RbCu2VS4 and Tl2S5 have band gaps of 1.45 and 1.5 eV, respectively.

Cu(NCS)2 possesses a band gap of 1.3 eV.

The band gap of Cs2Hg6S7 is 1.63 eV.

The band gap is 2.12 eV in Ag2BaGeS4, against 1.5 eV in NaSn0.5Fe0.5S2.

Consider BaHf0.365Zr0.635S3, which has a band gap of 1.89 eV.

The band gap in CaCe2S4 amounts to 2.15 eV.

For KCu4S3, the band gap is zero.

LaS0.813Se0.187F is a semiconductor with a band gap of about 2.53 eV.